LiCl has a gap of 9.4 eV.

LiGa₂Ir is a metal, with no gap.

It takes around 1.19 eV to lift an electron across the gap of Li₃CaMnN₃.

The conduction band of LiLu(MoO₄)₂ lies 3.58 eV above its valence band.